Table 3. Energy gap of some solids
Material	$E_g$ (eV)
Cs4PbI6	3.38
Cs3Sb2I9	2.04
SbTeI	1.28
TlI	2.8
HgI	2.37
Cs3Bi2Br4.44I4.56	2.13